For Ba2WO5, the bandgap is 3.9 eV.

The bandgap of Er2Ti2S2O5 is 1.94 eV.